YPtIn is metallic, so its band gap is 0 eV. The band gap of UPt₄Ge₁₂ is 0 eV, as it is metallic.